YRuB2 has a band gap of 0 eV. It is a metal.

BiSbYO4Cl's band gap is approximately 2.35 eV.

The band gap in SrY2S4 amounts to about 3.1 eV.

Ir2Y3 has no band gap: it is a metal.